- C6H11F6N2Sb (P21/c, 200 K): unit cell (measured) a = 8.942 Å, b = 9.39 Å, c = 13.849 Å
- Bi2O3 (I23): unit cell (measured) a = 10.08 Å, 17.07 Å³ per atom